Cs2SnCl2.35Br3.65
Bandgap: 3.4 eV

CdSnSBr₂
Bandgap: 2.72 eV

KSnAsS₅
Bandgap: 2.11 eV

Cu2ZnSn0.5Si0.5S4
Bandgap: 1.7 eV

SnSe0.7Te0.3
Bandgap: 0.64 eV

Bi₂Sn₂O₇
Bandgap: 2.75 eV